| Material | E_g (eV) |
|---|---|
| bismuth pyrotitanate (Bi2Ti2O7) | 3.0 |
| Bi12O15Cl6 | 2.54 |
| CuBi(WO4)2 | 1.8 |
| NaBi(WO4)2 | 3.47 |
| Bi0.5Na0.5TiO3 | 3.3 |
| Bi2Pd | 0 |